Table 2. Band gap of some solids
Material	$E_g$ (eV)
silver(I) tungstate	3.21
holmium sesquioxide	5.3